| Crystal | Eg (eV) |
|---|---|
| CsPbBr0.9Cl2.1 | 2.72 |
| NiBr₂ | 3.5 |
| BiOBr0.125I0.875 | 1.75 |
| RbZn₂BBr₂O₃ | 5.79 |